Measurements on Rb3As11 (Pbcn) yield a unit cell of a = 11.082 Å, b = 15.335 Å, c = 10.601 Å, 32.17 Å³ per atom. Measurements on Re6H12Pb3C2S2N4O26 (P-421m, 292 K) yield a unit cell of a = 16.208 Å, c = 5.8 Å, 13.85 Å³ per atom. By experiment, one obtains for Pr11Ni4In9 (Cmmm, polycrystal) a unit cell of a = 14.791 Å. Measurements on La3Pt4 (R-3, rhombohedral Pu3Pd4-type, hexagonal setting) yield a unit cell of a = 13.8 Å, c = 5.83 Å. Measurements on MgCO3 (R-3c, powder, calcite-type rhombohedral, hexagonal setting, 300 K) yield a unit cell of a = 4.628 Å, c = 15.055 Å. Measurements on K3Ge4Au (Pmmn) yield a unit cell of a = 6.655 Å, b = 11.911 Å, c = 6.081 Å. By experiment, one obtains for SiPt (Pnma) a unit cell of a = 5.595 Å, b = 3.603 Å, c = 5.932 Å, 14.95 Å³ per atom. By experiment, one obtains for Ba0.1Sr0.87Eu0.03Al2O4 (P21) a unit cell of a = 8.48 Å, b = 8.854 Å, c = 5.165 Å. Measurements on Li2H6PtO6 (P-3) yield a unit cell of a = 5.341 Å. Measurements on Li3BP2O8 (P-1, 293 K) yield a unit cell of 9.97 Å³ per atom. By experiment, one obtains for CaClF (P4/nmm) a unit cell of a = 3.894 Å, c = 6.818 Å. By experiment, one obtains for H13S2N3O8 (P2/c) a unit cell of 8.87 Å³ per atom. Measurements on YN (Fm-3m) yield a unit cell of a = 4.894 Å, 14.65 Å³ per atom. Measurements on CsHoS2 (R-3m) yield a unit cell of a = 4.054 Å, c = 24.001 Å. By experiment, one obtains for BPt (P63/mmc) a unit cell of a = 3.358 Å, c = 4.058 Å, 9.91 Å³ per atom. By experiment, one obtains for PdSb (P63/mmc) a unit cell of c = 5.591 Å.